{"formula": "Na2LiYSi6O15 (Cmce)", "source": "experimental", "unit cell": "a = 14.505 Å, b = 17.596 Å, c = 10.375 Å, 13.24 Å³ per atom"}
{"formula": "TiFeBiPbO6 (P4mm, 295 K)", "source": "experimental", "unit cell": "a = 3.85 Å, c = 4.388 Å"}
{"formula": "TmRh2Ga (Fm-3m, polycrystal)", "source": "experimental", "unit cell": "a = 6.351 Å"}
{"formula": "Fe1.023Sb (P63/mmc)", "source": "experimental", "unit cell": "a = 4.06 Å, c = 5.13 Å"}
{"formula": "TiP2O3Cl8 (P21/c)", "source": "experimental", "unit cell": "23.90 Å³ per atom"}
{"formula": "MgTeMoO6 (P21212, 296 K)", "source": "experimental", "unit cell": "a = 5.038 Å, b = 5.269 Å, c = 8.899 Å, 13.12 Å³ per atom"}
{"formula": "C22H18N2O2S4 (P21/c, 298 K)", "source": "experimental", "unit cell": "a = 18.891 Å, b = 6.409 Å, c = 9.138 Å"}
{"formula": "YbRh2Si2 (I4/mmm)", "source": "experimental", "unit cell": "a = 4.011 Å, c = 9.861 Å"}